Experiments find that Mo2SeS3 (P63/mmc, 1 layer, photoluminescence) has an optical gap of 1.79 eV.
Experiment gives WSe2 (P63/mmc, monolayer, monolayer 1H, photoluminescence, 300 K) an optical gap of 1.67 eV.